Some typical values of the band gap are 0 eV for SrIr2, 0 eV for IrGe, 0.3 eV for Sr2CeIrO6, 0 eV for Zr3Ir, 0 eV for Ca3Ir4Ge13, 0 eV for Ir3La, 1.64 eV for TaIrGe, 0 eV for iridium (Ir), 0 eV for iridium trisilicide (IrSi3) and 0.5 eV for Pr3IrO7.